Ba1.764H2.529I is a wide-gap material whose bandgap is 3.1 eV. BaZnGeSe4 ($E_g$ = 2.46 eV) is a semiconductor.